The accepted value for the band gap of ruthenium diantimonide (RuSb₂) is 0.3 eV.

Ba₂FeSbS₅ is known to have a band gap of 0.95 eV.

For copper antimony diselenide, the band gap is around 1.1 eV.

ZrIrSb possesses a band gap of around 1.9 eV.

The conduction band of CuPb₁₃Sb₇S₂₄ lies approximately 1.44 eV above its valence band.

TlSbSe₂ is characterized by a band gap of 0.82 eV.